The valence and conduction bands of Sr2InSbO6 are separated by approximately 4.2 eV. Sr18Ge9O5S31 is characterized by a band gap of around 3.61 eV. The band gap is 3.5 eV in Sr2Co(BO3)2, against 2.27 eV in Ta0.5Hf0.5N0.5O1.5. Take the band gap of yttrium monosilicate to be 6.69 eV. The band gap in K6Sb12O18(SbS3)2 amounts to about 2.25 eV.